NaCl
Gap: 8.7 eV

NaYbSe2
Gap: 1.9 eV

NaYbO2
Gap: 4.5 eV

NaSb3F10
Gap: 5.0 eV